The accepted value for the band gap of copper scandium oxide (CuScO2) is 3.5 eV. Bismuth tetratitanate's band gap is 3.24 eV. It takes 3.85 eV to lift an electron across the band gap of Mg3(VO4)2. Take the band gap of lithium carbonate to be around 7.5 eV. How wide is the band gap in lithium platinate? It's approximately 2.3 eV. CuBi2O4 is a semiconductor with a band gap of around 1.75 eV. The accepted value for the band gap of Ca5(PO4)2(SiO4) is about 5.16 eV. YSeBO2 is known to have a band gap of about 3.45 eV. The conduction band of Al2SiO5 lies around 9.4 eV above its valence band. The conduction band of Sr2WO5 lies around 4.0 eV above its valence band.